EuCu₂SnSe₄
Band gap: 1.55 eV

Eu₂MnGe₂S₆O
Band gap: 2.34 eV